RbZn2BO3Cl2 is an insulator whose band gap is about 6.26 eV.

It takes about 2.91 eV to lift an electron across the band gap of Ba4Ge3S9Cl2.

The accepted value for the band gap of Bi2YO4Cl is around 2.5 eV.

For CsSnCl2.7Br0.3, Eg = 2.71 eV.

Bi1.5Sb0.5YO4Cl (Eg = 2.1 eV) is a semiconductor.

The valence and conduction bands of GdBi2ClO4 are separated by 2.34 eV.

It takes about 4.88 eV to lift an electron across the band gap of PbCl2.

The band gap of Cd3PCl3 (2.7 eV) is narrower than that of Li6PS5Cl (3.88 eV).

Cs3Sb1.48Bi0.52Cl9 exhibits a band gap of around 2.83 eV.